LuIn3 has a bandgap of 0 eV. It is a metal.

Ga0.90In0.10Se exhibits a bandgap of 1.92 eV.

Indium metal (In) has no bandgap: it is a metal.

The bandgap of Zn2InGaO5 is about 3.23 eV.

KInSnS4 is a semiconductor. Its bandgap is 2.3 eV.

The bandgap of Li2In2SiS6 is around 3.61 eV.